Table 5. Gap of some solids
Material	E_g (eV)
Cu2Ga4Te7	1.04
CuSe2Cl	1.45
CuIn5Se8	1.32
distrontium copper trioxide (Sr2CuO3)	1.5
Ba(CuSe)2	1.63
MgCu2O3	1.0
Cu3O4V	1.17
ScCuCa0.05O2	3.93
Cu2Ga2.4ZnS5.6	2.3
CuInS0.4Se1.6	0.99